Energy gap
- Li₂HgGeSe₄: 2.27 eV
- Li₂IrO₃: 0.34 eV
- LiGaS₂: 4.15 eV
- SrLiAl₃N₄: 4.7 eV
- LiSrAlF₆: 10.4 eV
- Li₂O₂: 3.0 eV